It takes about 2.39 eV to lift an electron across the band gap of Pb₂V₂Se₂O₁₁. Consider ZnIn₂Se₄, which has a band gap of around 1.82 eV. The band gap is 1.0 eV in SnSe₂, against 0.28 eV in Pb0.91Ge0.09Se. Take the band gap of Pb0.97Sn0.03Se to be 0.24 eV. Another example is Lu₂EuSe₄, with a band gap of 1.7 eV.